Pu2TeO2's band gap is around 0.65 eV. What is the band gap of Co2Ge3Te3? It is around 0.77 eV.